The band gap of Na3CuSnSe4 is about 2.07 eV.

Consider Bi0.5Na0.5TiO3, which has a band gap of about 3.3 eV.